Bandgap
- terbium sesquioxide (Tb₂O₃): 3.8 eV
- cerium scandate: 2.91 eV
- CoTeO₄: 2.42 eV
- Nb₂Sn₂O₇: 2.3 eV